The band gap is 1.1 eV for EuGa2Te4, 2.8 eV for Dy3GaS6, 9.8 eV for GaF3 and 2.4 eV for CuGa3S5.